Band gap
- CeIn₂Ni₉: 0 eV
- Ba₃In₂O₆: 2.8 eV